With a band gap of 1.35 eV, ZnGa2Te4 is a semiconductor.

For Zn2NF, the band gap is approximately 2.8 eV.

Na6ZnSe4 is a semiconductor whose band gap is 3.0 eV.

Ba2La2Zn(WO6)2 exhibits a band gap of 3.75 eV.